## MnIn2O4 (Fd-3m, powder, 295 K): Mn-on-In antisite population: Mn atoms on the octahedral 16d (In) sites per formula unit (two such sites, so about 10% of them) in as-made MnIn2O4 powder of refined composition Mn1.12In1.88O4; it includes excess Mn as well as inversion, and is a site occupancy, not an energy
Measured results
value: 0.196 Mn atoms per formula unit